$E_g$(Y₂O₂S) = 4.7 eV. Take the energy gap of Y₂SiO₅ to be around 6.69 eV. It takes about 2.41 eV to lift an electron across the energy gap of CsZnYSe₃. For Y₂AlGe₃, the energy gap is zero.